RuS1.96 is known to have a band gap of approximately 1.38 eV.

LaRu2 is metallic, so its band gap is 0 eV.